CaPtAs is a metallic conductor, and has no band gap. As0.72P0.28 has a 0.17 eV band gap. What is the band gap of Rb7NbAs4? It is 1.8 eV. With a band gap of 0.3 eV, As is a narrow-gap material.